| Compound | Bandgap (eV) |
|---|---|
| GaS0.37Se0.63 | 2.24 |
| CuGaSnSe4 | 1.42 |
| In0.82Ga0.18As | 0.54 |
| RuGa2 | 0.42 |
| La3Ga5.5Nb0.5O14 | 3.95 |
| UGa5Ni | 0 |